Consider AgH3C4IN, which has a band gap of 2.92 eV.

LiC12 is a metallic conductor, and has no band gap.

For CeNi2B2C, the band gap is zero.

KSrCO3F is an insulator with a band gap of about 6.36 eV.

The band gap of La2C2I2 is 0 eV, as it is metallic.

For KHgC4, the band gap is zero.